| formula | unit cell, measured |
|---|---|
| UO3 (Pm-3m) | a = 4.146 Å, 17.82 Å³ per atom |
| Bi5Ti3FeO15 (Cmc21) | a = 41.232 Å, b = 5.439 Å, c = 5.466 Å |